| Material | Bandgap (eV) |
|---|---|
| trititanium tetranitride (Ti3N4) | 0.93 |
| Sr3.00N0.92O0.060Sb1.00 | 1.15 |
| SmHfO2N | 2.85 |
| lithium nitride | 2.2 |
| BeGeN2 | 4.9 |
| strontium niobium oxynitride | 1.8 |
| ZnGa2GeN4 | 3.02 |
| hafnium nitride chloride | 3.5 |
| indium nitride (InN) | 0.7 |
| C4H8N2O3 | 4.95 |